Laboratory data

[lab-measured] NaCrS2 (R-3m, 300 K): unit cell = a = 3.554 Å, c = 19.492 Å, 17.77 Å³ per atom
[lab-measured] GdSiRu (P4/nmm): unit cell = a = 4.173 Å, c = 6.586 Å, 19.11 Å³ per atom
[lab-measured] Cu2NiSn (Fm-3m): unit cell = a = 5.964 Å, 13.26 Å³ per atom
[lab-measured] Zn2NBr (Pna21): unit cell = c = 6.086 Å
[lab-measured] NiSi (Pmmn, powder): unit cell = a = 3.027 Å
[lab-measured] H4C3S2N2O (P21/c, 294 K): unit cell = 12.30 Å³ per atom
[lab-measured] Ba3PbN0.826 (Pm-3m): unit cell = a = 5.544 Å
[lab-measured] CdH8C12Se2N4Cl2 (P-1, 100 K): unit cell = 12.65 Å³ per atom